| Compound | Gap (eV) |
|---|---|
| NaGe3P3 | 2.06 |
| sodium metaantimonate | 3.6 |
| cesium sodium indium chloride | 4.9 |
| sodium nitrite (NaNO2) | 3.14 |